Another example is CuNb₃O₈, with a band gap of 1.3 eV.

It takes about 1.32 eV to lift an electron across the band gap of CuIn₅Se₈.

CuI is a semiconductor with a band gap of 3.0 eV.

CeCu₂Si₂ is a metal, with no band gap.

Cu0.635Ga0.62Ge0.375S2's band gap is around 2.29 eV.

The accepted value for the band gap of Cu1.10Ga1.09Ge0.91S4 is 2.49 eV.

Cu0.665Ga0.635Ge0.36S2 has a band gap of 2.28 eV.

How wide is the band gap in Cu₆GeWSe₈? It's approximately 1.59 eV.

Cu2CdGeS1.6Se2.4 (Eg = 1.61 eV) is a semiconductor.

The accepted value for the band gap of Cu₂PbO₂ is 1.7 eV.